The bandgap in cesium silver antimony bromide (Cs₂AgSbBr₆) amounts to 1.64 eV.

How wide is the bandgap in Cs2SnI5.28Cl0.72? It's 1.38 eV.

It takes 3.06 eV to lift an electron across the bandgap of CsCdAuS₂.

Cs₂MgSn₃Se₈ has a bandgap of 1.92 eV.

How wide is the bandgap in Cs₂AgTlBr₆? It's approximately 0.95 eV.

For Cs₂AgF₄, the bandgap is approximately 2.2 eV.

Cs₂SnI₃Br₃ exhibits a bandgap of 1.43 eV.

Cs₂Sb₂Sn₃S₁₀ ($E_g$ = 2.34 eV) is a semiconductor.

Consider CsPbCO₃F, which has a bandgap of 4.15 eV.

For caesium antimony bromide, $E_g$ = 2.36 eV.